How wide is the bandgap in Gd2Ti2O7? It's around 3.5 eV. Eg(KGd(WO4)2) = 4.3 eV. GdSi2 has a bandgap of 0 eV. It is a metal. What is the bandgap of Gd2Sn2O7? It is around 4.9 eV.